Mo₆S₈ is a metal, with no forbidden gap. La₅Ti₂CuS₅O₇ exhibits a forbidden gap of approximately 1.9 eV. Consider CdLa₂S₄, which has a forbidden gap of approximately 2.6 eV. The forbidden gap is 2.2 eV in tin disulfide (SnS₂), against 1.75 eV in Cu2CdGeS2.4Se1.6. CsEuAsS₃ (Eg = 2.0 eV) is a semiconductor.